Band gap
- SrGe₂O₃S₂: 3.73 eV
- LaYbS₃: 1.6 eV
- AgBi₃S₅: 0.6 eV
- CsAgCdS₂: 2.42 eV
- Cd(LuS₂)₂: 2.5 eV
- BaZrS₃: 1.81 eV